It takes around 2.96 eV to lift an electron across the band gap of Sr3Ge2O4Se3.

It takes about 1.78 eV to lift an electron across the band gap of Cu1.95Zn1.00Ge0.37Si0.64Se4.

Pr4Se3O4 is known to have a band gap of 1.87 eV.

Another example is PrLuSe3, with a band gap of around 1.56 eV.